Experimental results

ZnCu2SnSe4 (I-42m, powder): Approximate Si fraction x in Cu2ZnSn1-xSixSe4 at which the room-temperature structure changes from tetragonal to orthorhombic as Si replaces Sn (samples were tetragonal up to x = 0.5 and orthorhombic from x = 0.7) by measurement -> value 0.6 Si fraction of the Sn sites